RbBe2BO3F2 is an insulator. Its band gap is around 8.18 eV.

Beryllium (Be) has no band gap: it is a metal.

How wide is the band gap in Cd0.9Be0.1Te? It's approximately 1.72 eV.

The band gap of uranium beryllide (UBe13) is 0 eV, as it is metallic.